LaMg₆Ga₆S₁₆ and Zn0.9Ge0.9Ga0.2N2 have band gaps of 3.0 and 3.05 eV, respectively.